BiOBr0.875I0.125 is a semiconductor. Its bandgap is 2.0 eV. LaBr3 has a bandgap of 5.3 eV. How wide is the bandgap in Pb4SeBr6? It's approximately 1.6 eV. The accepted value for the bandgap of Cs4PbBr6 is about 3.9 eV. The valence and conduction bands of BiSeBr are separated by 1.5 eV. The conduction band of Cs2PtBr6 lies 1.88 eV above its valence band.